Band gap
- SbF3: 4.3 eV
- LiF: 13.7 eV
- Sr2SnSe3F2: 2.24 eV
- BaFMgBi: 0.9 eV
- Sr2SnS3F2: 3.06 eV
- NbO2F: 3.2 eV